The energy gap is 1.1 eV for EuGa2Te4, 0.42 eV for FeGa2.724Al0.276, 7.1 eV for GaPO4, 1.86 eV for Sr2GaO3CuSe, 2.65 eV for Zn0.12Mn0.88Ga2Se4 and 3.8 eV for NdGaO3.